Table 7. Band gap of some solids
Material	Eg (eV)
neodymium(III) sulfide (Nd2S3)	2.65
neon (Ne)	21.58
Li0.016Ni0.984O	3.85
FeNiSb6	0.16
EuNiGe3	0
Ni3Mn	0
PrNi5	0
Li0.031Ni0.969O	3.84
nickel tungsten oxide	2.97
nickel monoxide (NiO)	3.85